CeO₂ is known to have a band gap of 3.2 eV.

Eg(TiOCl) = 1.8 eV.

Ba₃Fe₂O₅Cu₂S₂ has a 1.03 eV band gap.

It takes 7.0 eV to lift an electron across the band gap of CaO.

Another example is YCuOSe, with a band gap of 2.58 eV.

Another example is C₈H₂₂N₂O₂₀, with a band gap of 4.01 eV.